Band-gap energy
- Cd0.2945Hg0.7055Te: 0.22 eV
- Cd0.9716Zn0.0284Te: 1.53 eV
- TlInTe2: 0.86 eV
- Cu0.2Ag0.8InTe2: 0.93 eV